Measured properties

formula	melting point (measured) [K]
CaF2 (Fm-3m)	1691
MgO (Fm-3m)	3098